Band-gap energy
- MoTe2: 1.0 eV
- SiBiTe3: 0.25 eV
- Se0.5Te0.5: 0.75 eV
- BiTeCl: 0.7 eV
- Te: 0.33 eV
- Cd3In2Te6: 1.16 eV